Experimental results

Experiments find that Co2P3H14C4N2O12 (C2/c, 293 K) has a unit cell of 9.59 Å³ per atom.